The gap is 0.32 eV for PbTe0.55Se0.35S0.1, 3.3 eV for Rb2Te, 0.2 eV for PbBi2Te4 and 2.9 eV for VAl(TeO4)2.